Reported measurements

In the laboratory, ZnO0.82S0.18 (P63mc, film, optical band gap) shows a band gap of 2.92 eV.